Laboratory data

Researchers measured NaSb (P21/c) and found that its melting point is 738 K.

When NbB2 (P6/mmm) is measured, the melting point is 3323 K.